- Sb2Se3 (Pnma, film, orthorhombic antimonselite, UV-vis-NIR transmission): smallest direct gap (experimental) 1.1 eV
- Mn4Si7 (P-4c2, film, optical absorption): smallest direct gap (experimental) 0.9 eV
- MoSe2 (P63/mmc, spectroscopic ellipsometry): smallest direct gap (experimental) 1.5 eV
- GdN (Fm-3m, film, reflection and transmission, 295 K): smallest direct gap (experimental) 1.4 eV